AgInSnSe4 possesses a gap of 0.94 eV.

Take the gap of Rb2Hg3Sn2S8 to be 2.4 eV.

The gap of zirconium nickel stannide (0.46 eV) is narrower than that of NaInSnS4 (2.4 eV).